Band gap
- Cr2B: 0 eV
- ZrB: 0 eV
- LiB3O5: 7.78 eV
- KSr4B3O9: 3.91 eV
- Cr3B4: 0 eV
- Cr2B5: 0 eV